LiZnAs
Band gap: 1.51 eV

Li0.2Zn0.8Ge1.2Ga0.8N3
Band gap: 3.16 eV

Li6PS5I
Band gap: 3.91 eV

LiGaTe2
Band gap: 2.31 eV